Te has a band gap of 0.33 eV. Cd0.245Hg0.755Te and Pb0.93Sn0.07Te have band gaps of 0.14 and 0.16 eV, respectively. E_g(CdTeO3) = 3.9 eV. Take the band gap of HfGeTe4 to be about 0.6 eV. Ni3TeO6 is a semiconductor with a band gap of about 2.6 eV.